Table 5. Band gap of some solids
Material	E_g (eV)
Bi0.5Y0.5VO4	2.7
V₂PbO₆	2.6
SrNb₂V₂O₁₁	2.01
tetravanadium heptoxide	0.15